For TaFe2, the band gap is zero.

Fe2B has no band gap: it is a metal.